CuTeI
Band gap: 1.4 eV

Bi2Te1.6S1.4
Band gap: 0.2 eV